Values from experiment

When PbCO3 (Pnma, load 0.98 N) is measured, the Vickers hardness is 1.4 GPa.
Researchers measured Cu0.03As1.94Te2.94 (C2/m, load 0.15 N) and found that its Vickers hardness is 1.8 GPa.
When FeB4 (Pnnm, polycrystal) is measured, the Vickers hardness is 15 GPa.
When Y0.98Ca0.02CrO3 (Pnma, load 9.8 N) is measured, the Vickers hardness is 14 GPa.
Researchers measured HgTe (F-43m) and found that its Vickers hardness is 0.33 GPa.
Researchers measured Pt0.949Nb0.051 (Fm-3m, load 9.81 N) and found that its Vickers hardness is 1.3 GPa.
Researchers measured Ta0.079Mo0.921 (Im-3m, load 9.81 N, 300 K) and found that its Vickers hardness is 2.4 GPa.
When HgS (P3221, load 0.098 N) is measured, the Vickers hardness is 1.5 GPa.
Researchers measured Cr3B4 (Immm) and found that its Vickers hardness is 22 GPa.
Researchers measured NaF (Fm-3m) and found that its Vickers hardness is 0.6 GPa.
Researchers measured Al4Cu9 (P-43m, polycrystal, load 0.098 N) and found that its Vickers hardness is 5.8 GPa.